The accepted value for the energy gap of LuI3 is 4.2 eV.

How wide is the energy gap in Tl4PbI6? It's 2.35 eV.

The conduction band of Hg3Te2I2 lies around 1.93 eV above its valence band.

It takes 2.05 eV to lift an electron across the energy gap of Cs3Bi2I6Br3.

TeI (α) exhibits an energy gap of about 1.32 eV.

Cs2TeI6 (E_g = 1.5 eV) is a semiconductor.